CuAuSe4 has a bandgap of 0.52 eV.

Cs3AuP2Se8 is a semiconductor. Its bandgap is around 2.24 eV.

Au2Bi is a metallic conductor, and has no bandgap.

With a bandgap of about 2.79 eV, K2Au4CdS4 is a semiconductor.